How wide is the gap in Cu₂PbGeS₄? It's 1.55 eV. For Cu₅Zn₈, the gap is zero. CeCu₂Ge₂ is a metal ($E_g$ = 0 eV). $E_g$(CuAl0.5Ga0.5O2) = 2.84 eV. $E_g$(Cu₃TiO₄) = 2.15 eV. LaCu₂Si₂ is a metal, with no gap.